Bandgap
- Al2Ru: 0.3 eV
- B4LuRu4: 0 eV
- RuS1.95: 1.36 eV
- Cr5Ru3: 0 eV
- ruthenium diarsenide (RuAs2): 0.8 eV
- ruthenium tetraphosphide (RuP4): 0.38 eV